Task: give the experimental result for LiF (Fm-3m, 300 K).
Answer: elastic constant C44 63 GPa

Task: give the experimental result for SrMoO4 (I41/a).
Answer: elastic constant C44 35 GPa

Q: What elastic constant C44 has been measured for Mg2Sn (Fm-3m)?
A: 37 GPa.

Task: give the experimental result for Te (P3121).
Answer: elastic constant C44 31 GPa

Q: What elastic constant C44 has been measured for Cr3Si (Pm-3n)?
A: 129 GPa.

Task: give the experimental result for Fe0.404Ni0.596 (Fm-3m, 4 K).
Answer: elastic constant C44 118 GPa

Q: What elastic constant C44 has been measured for TiB2 (P6/mmm, 300 K)?
A: 263 GPa.

Q: What elastic constant C44 has been measured for CrB2 (P6/mmm, 300 K)?
A: 143 GPa.

Task: give the experimental result for CsCaF3 (Pm-3m).
Answer: elastic constant C44 26 GPa

Task: give the experimental result for TiC0.91 (Fm-3m).
Answer: elastic constant C44 179 GPa

Task: give the experimental result for SmScO3 (Pnma).
Answer: elastic constant C44 80 GPa

Q: What elastic constant C44 has been measured for MnSi (P213, B20 cubic, 6.5 K)?
A: 126 GPa.

Task: give the experimental result for MoS2 (P63/mmc, extrapolated to the bulk, at room temperature, by Raman spectroscopy of interlayer modes, on thin flakes of 2 to 13 layers).
Answer: elastic constant C44 18 GPa

Q: What elastic constant C44 has been measured for YbAl3 (Pm-3m, cubic AuCu3-type, 10 K)?
A: 86 GPa.

Q: What elastic constant C44 has been measured for Fe2.925Ca0.081Mg0.069Al1.9Si3O12 (Ia-3d, 298 K)?
A: 93 GPa.

Task: give the experimental result for GaN0.99O0.01 (P63mc, doped, wurtzite, 293 K).
Answer: elastic constant C44 94 GPa